Table 1. Band gap of some solids
Material	$E_g$ (eV)
Eu₃S₄	1.7
HgTlS₂	1.28
Tl₂In₂SeS₃	2.19
Ag₂GeS₃	1.98
TaCuS₃	1.24
Hg₄BiS₂Cl₅	2.52